Reported measurements

composition & method & value [A] \\
\hline
SnO2 (P42/mnm, powder, 295 K): Lattice constant c of CaCl2-type (Pnnm) SnO2 at 13.6 GPa and room temperature, just above the transition from rutile (the rutile starting material had c = 3.189 A at ambient pressure) & experiment & 3.1443 \\